Measured properties

In the laboratory, CaFeAsF (P4/nmm, tetragonal ZrCuSiAs-type, 296 K) shows a unit cell of a = 3.877 Å, c = 8.585 Å. According to lab measurements, Na0.7218Mn0.9Fe0.1O2 (P63/mmc) has a unit cell of a = 2.877 Å, c = 11.198 Å. According to lab measurements, C3H3N2S (P21/c, 150 K) has a unit cell of 10.74 Å³ per atom. According to lab measurements, Al(FeB)2 (Cmmm, 293 K) has a unit cell of a = 2.917 Å, b = 11.033 Å, c = 2.866 Å. In the laboratory, CsHgCl3 (Pm-3m) shows a unit cell of a = 5.44 Å, 32.20 Å³ per atom. In the laboratory, Li3BN2 (P21/c) shows a unit cell of a = 5.15 Å, b = 7.082 Å, c = 6.791 Å. In the laboratory, Ba0.8Sr0.17Eu0.03Al2O4 (P63) shows a unit cell of c = 8.724 Å. According to lab measurements, Co2Ti0.8V0.2Al (Fm-3m) has a unit cell of a = 5.817 Å. According to lab measurements, LuAlB4 (Pbam, 299 K) has a unit cell of a = 5.905 Å, b = 11.444 Å, c = 3.51 Å, 9.88 Å³ per atom. In the laboratory, NaTaGeO5 (P21/c, 98 K) shows a unit cell of 12.84 Å³ per atom. According to lab measurements, Mn1.8Co1.2TeO6 (R-3, 295 K) has a unit cell of a = 8.76 Å, c = 10.591 Å. According to lab measurements, V0.8Ti0.2 (Im-3m) has a unit cell of a = 3.067 Å. According to lab measurements, Gd (P63/mmc, 106 K) has a unit cell of a = 3.629 Å, c = 5.796 Å, 33.05 Å³ per atom. In the laboratory, RbZnVF6 (Pnma, 298 K) shows a unit cell of a = 7.093 Å. According to lab measurements, MnCoGe (P63/mmc, hexagonal Ni2In-type) has a unit cell of a = 4.087 Å, c = 5.316 Å. In the laboratory, LaTiI5O16 (P21/c, 293 K) shows a unit cell of 15.39 Å³ per atom. According to lab measurements, Ba2GeP2 (P21/c) has a unit cell of a = 8.553 Å, b = 9.515 Å, c = 7.481 Å. According to lab measurements, Mg3Pd5 (Pbam, powder) has a unit cell of a = 5.427 Å, b = 10.588 Å, c = 4.13 Å. According to lab measurements, AlH7C2SCl4 (P21/c, 100 K) has a unit cell of 16.17 Å³ per atom. According to lab measurements, Bi4I4 (C2/m, beta, monoclinic base-centred, 296 K) has a unit cell of a = 14.353 Å, b = 4.423 Å, c = 10.476 Å. In the laboratory, InI3O9 (P63, 293 K) shows a unit cell of a = 9.541 Å, c = 5.266 Å, 15.97 Å³ per atom. According to lab measurements, KMnF4 (P21/c, 293 K) has a unit cell of 14.15 Å³ per atom. According to lab measurements, Ba4Ir3O10 (P21/c, monoclinic layered trimer structure) has a unit cell of a = 7.255 Å, b = 13.192 Å, c = 5.774 Å. According to lab measurements, CaPtSi3 (I4mm, powder, tetragonal, noncentrosymmetric CeRhSi3 type, 100 K) has a unit cell of a = 4.199 Å, c = 9.811 Å.